Table 4. Band gap of some solids
Material	$E_g$ (eV)
BaGa2Sb2	0.35
Zn0.12Mn0.88Ga2Se4	2.65
BiGaTeO6	3.49
CuGa0.95In0.05Se2	1.65